The bandgap of Hf₅Re₂₄ is 0 eV, as it is metallic. How wide is the bandgap in HfS1.36Se0.64? It's 1.66 eV.